For scandium monophosphide, $E_g$ = 1.1 eV.

Sodium manganese phosphate is an insulator whose gap is about 5.18 eV.

The conduction band of lithium phosphate (Li3PO4) lies 8.0 eV above its valence band.

Lanthanum orthophosphate (LaPO4) ($E_g$ = 8.7 eV) is an insulator.

Cs4GeP4S12 is characterized by a gap of 3.1 eV.

NbPS is a metal, with no gap.

For Cd3As1.32P0.68, $E_g$ = 0.23 eV.

Another example is rhodium diphosphide, with a gap of around 1.0 eV.

The gap in iron tetraphosphide (FeP4) amounts to around 0.32 eV.

KPAuSe3 is a semiconductor with a gap of 1.93 eV.